Hg2Nb2O7 is a semiconductor whose band gap is about 1.8 eV. NbRuSi has a band gap of 0 eV. It is a metal. The accepted value for the band gap of Bi2GaNbO7 is 2.75 eV. The band gap of NbC is 0 eV, as it is metallic.